Reported measurements

| compound | elastic constant C13 [GPa], lab-measured |
|---|---|
| Ho (P63/mmc, 295 K) | 21 |
| Te (P3121) | 25.7 |
| BaBrF (P4/nmm) | 34.3 |
| LiNbO3 (R3c, trigonal ferroelectric, point group 3m, 298 K) | 75.1 |